Laboratory data

composition	formation enthalpy (measured) [kJ/mol]
Ga2O3 (C2/m, monoclinic beta)	-1090
AmH2 (Fm-3m)	-190.4
NaF (Fm-3m, 298 K)	-575.4
YbMg2 (P63/mmc, by high-temperature drop calorimetry)	-41
LaN (Fm-3m, 298 K)	-303.3
LaZn13 (Fm-3c, powder, 298 K)	-277.2
TaB2 (P6/mmm, at 298 K, by fluorine bomb calorimetry)	-189
Fe3Al (Fm-3m)	-78
Ni2MnSn (Fm-3m, give or take 0.03, by high-temperature direct reaction calorimetry)	-119
Li2S (Fm-3m, 298 K)	-441.4
GaI3 (P21/c, at 298 K)	-239
K2S2O5 (P21/m, 298.15 K)	-1534